What is the band gap of CsBa₂Nb₃O₁₀? It is around 3.25 eV.

With a band gap of around 3.82 eV, SrLa₄Ti₄O₁₅ is a wide-gap material.

LiInO₂ is a wide-gap material whose band gap is 4.0 eV.

How wide is the band gap in Sr3.00N0.92O0.060Sb1.00? It's around 1.15 eV.

SbTaO₄ is a wide-gap material. Its band gap is around 3.7 eV.

Consider LaMnPO, which has a band gap of 1.0 eV.

Another example is Sr₂ScO₃F, with a band gap of 5.38 eV.

Bi₇O₅F₁₁ has a wider band gap (4.05 eV) than Ca₂CuO₃ (1.7 eV).

The band gap of Sr₂FeMoO₆ is 0 eV, as it is metallic.